The band gap in CaTe amounts to about 4.1 eV. Take the band gap of CsCa2Nb3O10 to be 3.65 eV.